{"formula": "Co0.1Bi2Se3 (R-3m, 295 K)", "source": "experimental", "highest zone-centre phonon [cm⁻¹]": 175.5}